Laboratory data

| formula | unit cell, experimental |
|---|---|
| Hf2In5 (P4/mbm) | a = 10.247 Å, c = 3.057 Å |
| BH8C4N5F4 (P-1, 296 K) | 10.03 Å³ per atom |
| RbH2C3BrO3 (P21/c, 293 K) | 14.44 Å³ per atom |
| La0.5Pr0.5Fe11.4Si1.6 (Fm-3c, cubic NaZn13 type, 300 K) | a = 11.452 Å |
| Ba3YB3O9 (P63cm) | a = 9.416 Å, c = 17.536 Å, 14.03 Å³ per atom |
| C24H15AsF6O8S8 (P-1, 270 K) | a = 7.225 Å, b = 10.486 Å, c = 10.834 Å |
| CsYZnSe3 (Cmcm, 153 K) | a = 4.141 Å, b = 15.815 Å, c = 10.928 Å, 29.82 Å³ per atom |
| C2H10N2OS3W (P21/c, 293 K) | a = 8.819 Å |
| GdMnSi (P4/nmm, powder) | a = 4.018 Å |
| KC6O3N3H4S (P212121, 193 K) | a = 5.422 Å, b = 7.994 Å, c = 19.267 Å, 11.60 Å³ per atom |
| CrF2 (P21/c) | b = 4.718 Å |
| Bi0.926Er0.074VO4 (I41/amd) | a = 7.289 Å, c = 6.446 Å |
| TiH12N4F8 (Pccn) | a = 5.481 Å, b = 13.588 Å, c = 10.937 Å, 8.15 Å³ per atom |
| Na3SbSeS3 (I-43m, cubic, random Se/S mixing) | a = 7.271 Å |
| AgHC2O2 (P21/c, 293 K) | 11.26 Å³ per atom |
| H6C3O (P3221, 293 K) | a = 10.229 Å, c = 10.909 Å, 8.24 Å³ per atom |
| K3Cr2P3S12 (P21/c) | 26.15 Å³ per atom |
| KHO (P21/c) | 14.04 Å³ per atom |
| Zn2CuAu (Fm-3m) | a = 6.127 Å, 14.38 Å³ per atom |
| CeIrAl4Si2 (P4/mmm, powder, tetragonal, EuIrAl4Si2-type) | a = 4.236 Å, c = 8.043 Å |
| CoH2SO5 (C2/c) | 9.82 Å³ per atom |
| C8H6CdN4O4 (Fdd2, 298 K) | a = 11.299 Å, b = 19.407 Å, c = 8.441 Å, 10.06 Å³ per atom |
| C22H34F12MgO12 (P-1, 200 K) | 10.25 Å³ per atom |
| PuB2 (P6/mmm) | a = 3.186 Å, c = 3.949 Å, 11.57 Å³ per atom |
| Zn2BH8C4N2O3 (P321) | a = 8.653 Å, c = 15.084 Å, 8.15 Å³ per atom |
| Hf5CuSn3 (P63/mcm, powder) | c = 5.815 Å |
| C12H8O2S (P21, 123 K) | 11.09 Å³ per atom |
| Ba2CaB2O6 (C2/m) | 13.76 Å³ per atom |
| Rb2MnF6 (Fm-3m) | a = 8.43 Å, 16.64 Å³ per atom |
| In4Se3 (Pnnm) | a = 12.308 Å |
| K2PtCl4 (P4/mmm) | a = 6.99 Å, c = 4.13 Å, 28.83 Å³ per atom |
| CuAsH3O5 (P-1) | 10.14 Å³ per atom |